It takes approximately 2.81 eV to lift an electron across the gap of Bi2InTaO7. CsTaN2's gap is around 2.2 eV. Ta2O5 and Li3TaO4 have gaps of 4.0 and 4.65 eV, respectively. $E_g$(Ba3Ta2Se9) = 1.6 eV. TaTe2 is a metal, with no gap. Ta5Si3 has no gap: it is a metal. Ti0.2Ta0.8S2 is a metallic conductor, and has no gap. Ta3Rh has a gap of 0 eV. It is a metal. LaTaO2N possesses a gap of 1.9 eV.